Consider PbSbO2I, which has a gap of 2.48 eV.

Another example is Ge38Sb8I8, with a gap of about 1.16 eV.

How wide is the gap in gallium(III) iodate? It's 3.94 eV.

The gap is 4.75 eV in zinc iodide (ZnI2), against 1.28 eV in antimony telluroiodide.

CsSnIBr2 possesses a gap of approximately 1.65 eV.

The conduction band of rubidium iodate (RbIO3) lies 4.0 eV above its valence band.

With a gap of about 1.65 eV, Cu3HoS3 is a semiconductor.

Consider Ho4O4Se3, which has a gap of around 1.34 eV.

Lu0.5Ho0.5VO4 possesses a gap of about 3.68 eV.